The band gap is 1.36 eV for RbBiS2, 1.4 eV for Pb7Sb8S19, 0 eV for TlV6S8, 0.94 eV for Sn4Se3S, 3.26 eV for Zn3GaInS6 and 3.0 eV for Ba3GeS5.